Cu6Ge6O24H12 has a 3.76 eV band gap.

C26H16 exhibits a band gap of approximately 1.4 eV.

The band gap is 2.61 eV in C10H4N4S4, against 2.53 eV in SiH0.8O0.1Cl0.1.